Eg(BiB₂O₄F) = 4.43 eV. Yttrium tetraboride is a metallic conductor, and has no bandgap. What is the bandgap of BN (hexagonal)? It is 5.96 eV. YNi₄B is a metallic conductor, and has no bandgap. La₃Ni₂B₂N₃ is metallic, so its bandgap is 0 eV. B₂Ru₃Th has no bandgap: it is a metal.